Table 3. Band gap of some solids
Material	Eg (eV)
CaMg₂AlN₃	3.54
silver aluminate	2.95